ThGa2 has no band gap: it is a metal. UGa2 is metallic, so its band gap is 0 eV.